| Crystal | Band gap (eV) |
|---|---|
| CaMnO₃ | 1.55 |
| Mn₃Sn | 0 |
| Mn₂Au | 0 |
| MnCd₄Te₅ | 1.72 |
| Mn₄Si₇ | 0.6 |
| MnO | 3.6 |